For CuGa0.95In0.05Se2, the energy gap is around 1.65 eV.

What is the energy gap of Rb2TiCu2S4? It is 2.19 eV.

The energy gap of Cu2ZnSn0.5Ge0.5S4 is around 1.94 eV.

Take the energy gap of CsCuZrS3 to be about 1.42 eV.

Another example is CuNb2O6, with an energy gap of 1.9 eV.

CuGa3Se5 exhibits an energy gap of approximately 1.82 eV.